Experimental results

In the laboratory, RbZn4As3 (P4/mmm, polycrystal, Arrhenius fit of intrinsic resistivity above 595 K) shows a band gap of 0.58 eV. In the laboratory, SnS (Pnma, XPS and inverse photoemission) shows a band gap of 1.06 eV. According to lab measurements, CuIn0.9B0.1S2 (I-42d, film, UV-visible absorption) has a band gap of 1.65 eV. According to lab measurements, Si4Al2O2N6 (P63/m, ceramic, beta-sialon) has a band gap of 6.2 eV.